Band gap
- LiCl: 9.4 eV
- Li3PO4: 8.0 eV
- LiC12: 0 eV
- LiBO2: 7.56 eV
- LiF: 13.7 eV
- Li3CaMnN3: 1.19 eV